How wide is the band gap in Li2Cd3(SeO3)4? It's 4.88 eV. Consider LiSrAlF6, which has a band gap of 10.4 eV. Li2MgSnSe4 is characterized by a band gap of 2.62 eV. LiF possesses a band gap of about 13.7 eV. What is the band gap of Li3AlN2? It is around 4.4 eV. Consider Li2CdSiS4, which has a band gap of approximately 3.76 eV.